composition & method & magnetic order \\
\hline
HfMnP (Pnma, orthorhombic TiNiSi-type) & experiment & ferromagnetic \\
Gd2C (R-3m, anti-CdCl2-type layered rhombohedral) & experiment & ferromagnetic \\
SmRh2 (Fd-3m, at 2 K, by magnetisation measurements, on a polycrystal) & experiment & ferromagnetic \\
CaV2O4 (Pnma, doubling the 10.7 Å and 3.0 Å axes, at 4.2 K, by neutron diffraction, on a polycrystal) & experiment & antiferromagnetic \\